Sn₃PO₄F₃ has a 4.31 eV bandgap. The conduction band of BaCd₂P₂ lies 1.46 eV above its valence band.